$E_g$(Ga2Se1.2Te1.8) = 1.3 eV. How wide is the bandgap in Cd0.2945Hg0.7055Te? It's around 0.22 eV. The bandgap in chromium silicon telluride (CrSiTe3) amounts to 0.4 eV. Cd0.2995Hg0.7005Te is a narrow-gap material whose bandgap is 0.23 eV.